The band gap is 0 eV for VC, 0 eV for Cr₂₃C₆, 0.81 eV for C₂₈H₂₀F₄N₆, 0 eV for Nb₆C₅, 0 eV for Ti₂SC and 0 eV for Nb₂SnC.